Lu0.5Tm0.5VO4 is a wide-gap material whose band gap is 3.66 eV.

The valence and conduction bands of barium pyrovanadate are separated by 3.09 eV.

For V2PbO6, the band gap is 2.6 eV.

BaZn(SeO3)2 (Eg = 3.8 eV) is a wide-gap material.